Li2NiSn3S8 possesses a band gap of around 1.35 eV.

What is the band gap of RbNi2Se2? It has none, as it is a metal.